Bandgap
- KClO4: 6.0 eV
- Cd2P3Cl: 1.87 eV
- CuBiSCl2: 1.44 eV
- Cs2SnCl5.6Br0.4: 3.87 eV
- CsCl: 8.3 eV
- CsBa2GeS4Cl: 3.33 eV